| formula | unit cell, measured |
|---|---|
| SrAsPt (P63/mmc, powder) | a = 4.244 Å, c = 8.989 Å |